formula	ordered moment (measured) [μB]
Mn3Ga0.95N0.94 (Pm-3m, for Mn, 6 K)	2.68
TbMnSi (Pnma, powder, for Mn, 2 K)	3.3
FeGe (P6/mmm, for Fe, 4.2 K)	1.6
Fe2.904GeTe2 (P63/mmc, for Fe, 60 K)	2.18
BaFe2Se3 (Pnma, at 5 K, by neutron diffraction, on a powder, for Fe)	2.75
Mn(CrS2)2 (Fd-3m, powder, for Cr, 4.2 K)	3
CeNiAsO (P4/nmm, at 2 K, by neutron diffraction, on a powder, for Ce)	0.37
AgCrSe2 (R3m, powder, layered R3m, ordered Ag, for Cr, 1.5 K)	2.58
MnSbAu (F-43m, for Mn)	4.2
CoNi (Fm-3m, for Co)	1.8
HoFe9Mo3 (I4/mmm, for Fe, 6 K)	1.1
Np(CoSi)2 (I4/mmm, polycrystal, for Np)	1.5
CrSBr (Pmmn, at 1.8 K, by neutron diffraction, on a powder, for Cr)	3.09
TlMnF3 (Pm-3m, powder, for Mn)	4.9
Fe3Ga4 (C2/m, base-centered monoclinic, for Fe)	1.5
Bi0.86Sr0.14FeO2.93 (R3c, for Fe, 300 K)	4.054
Sr2CaIrO6 (P21/c, by neutron diffraction, for Ir)	1.33
Ca2Mn3O8 (C2/m, powder, for Mn, 4 K)	2
LuMn6Sn6 (P6/mmm, roughly, at 2 K, by neutron diffraction, for Mn)	2.15
BaFe2As1.77P0.23 (Fmmm, for Fe, 10 K)	0.75
Ca2FeReO6 (P21/c, powder, monoclinic double perovskite, low-temperature phase 2, for Fe, 2 K)	4.2
Ba2NiOsO6 (Fm-3m, powder, for Os, 5 K)	0.97
Cu5SnU (P63/mmc, the larger of two uranium sites' moments, at 1.4 K, by neutron diffraction, on a powder, for U)	2.14
U2Pd2In (P4/mbm, for U, 10 K)	1.6